MgTi2(PO5)2
Bandgap: 3.37 eV

Cs2SnP2Se6
Bandgap: 2.06 eV